TlMg has a band gap of 0 eV. It is a metal. It takes around 2.7 eV to lift an electron across the band gap of Mg0.375Mn0.625GeN2.